For NaH₃(SeO₃)₂, the band gap is about 4.95 eV. How wide is the band gap in K₂Ti₄O₉? It's approximately 3.54 eV.